Li2BaSnS4 is a wide-gap material with a band gap of 3.07 eV.

LiIn(IO3)4 possesses a band gap of 4.27 eV.

Li0.9Zn0.1Ge1.9Ga0.1N3 has a band gap of about 3.72 eV.

The accepted value for the band gap of Li4GeS4 is about 4.13 eV.

LiFeP2O7 possesses a band gap of 2.58 eV.

Li6PS5I's band gap is 3.91 eV.